Reported measurements

Cu2AgH8C6N6 (P21/c, 198 K) was studied experimentally, and its unit cell equals 12.32 Å³ per atom. LaRuSi3 (I4mm, 300 K) was studied experimentally, and its unit cell equals c = 9.953 Å.